Ho2Mn2O7 (Fd-3m, powder) | measured | highest zone-centre phonon 596 cm⁻¹
MgS (Fm-3m) | measured | highest zone-centre phonon 240 cm⁻¹
U (Cmcm) | measured | highest zone-centre phonon 120 cm⁻¹
Fe2.707Mg0.253Mn0.019Al0.021O4 (Fd-3m) | measured | highest zone-centre phonon 677 cm⁻¹